Li3InP2 is known to have a band gap of about 1.99 eV. What is the band gap of LaPt3P? It has none, as it is a metal. Th3P4 is a narrow-gap material whose band gap is approximately 0.43 eV. E_g(RuPAs) = 0.8 eV. The band gap in Cd2P3I amounts to about 1.74 eV. MnP4 (C2/c) is a narrow-gap material whose band gap is about 0.28 eV.